Laboratory data

formula	unit cell (experimental)
ZrReSi (P-62m)	c = 3.457 Å
Mn2RuSi (F-43m)	a = 5.826 Å
C20H13Br2P (P-1, 170 K)	a = 9.481 Å, b = 10.101 Å, c = 10.694 Å
RbSbBrF3 (P-1)	22.29 Å³ per atom
Hg2P3Br (Pbcn)	a = 8.014 Å, b = 8.903 Å, c = 7.823 Å
Sc2P3H3O9 (P63/m, 293 K)	a = 8.306 Å, c = 7.697 Å, 13.52 Å³ per atom
C2H5O2N (P21, 100 K)	7.74 Å³ per atom
MgH1.7F0.3 (P42/mnm, 300 K)	a = 4.543 Å, c = 3.03 Å
TiO2 (P42/mnm, rutile)	a = 4.593 Å
PtGe (Pnma, powder)	a = 5.75 Å, b = 3.72 Å, c = 6.11 Å
Tm2O2S (P-3m1, powder)	c = 6.521 Å
LuFe2O4 (C2/m, powder)	a = 5.956 Å, b = 3.437 Å, c = 8.643 Å
GeO2 (P42/mnm)	a = 4.407 Å, c = 2.862 Å, 9.26 Å³ per atom
Ho(OH)2Cl (P21/m, 140 K)	a = 6.213 Å, b = 3.622 Å, c = 6.616 Å
CaGe0.85Si0.15O3 (P-1)	c = 8.076 Å
NdGa (Cmcm)	b = 11.34 Å, c = 4.197 Å
Ce2Ni17Si9 (I4/mcm)	a = 7.857 Å, c = 11.503 Å
Na3Sb (P63/mmc)	a = 5.366 Å
Ni1.9Pt0.1MnGa (Immm, 7M-like incommensurate martensite, 110 K)	a = 4.239 Å, b = 5.568 Å, c = 4.207 Å
BaCu2As2 (I4/mmm, ordered ThCr2Si2/CaBe2Ge2 intergrowth, ABABA stacking, 300 K)	a = 4.425 Å, c = 51.05 Å
VFe2Si (Fm-3m)	a = 5.63 Å, 11.15 Å³ per atom
Dy3Cu4Ge4 (Immm)	a = 4.18 Å, b = 6.626 Å, c = 13.882 Å, 17.48 Å³ per atom
GdTiGe (I4/mmm)	a = 4.065 Å, c = 15.454 Å, 21.28 Å³ per atom
Ni0.985Al0.015O (Fm-3m, film)	a = 4.19 Å